| Crystal | $E_g$ (eV) |
|---|---|
| LaMg0.6667Ta0.3333O3 | 4.6 |
| EuC4O4 | 2.64 |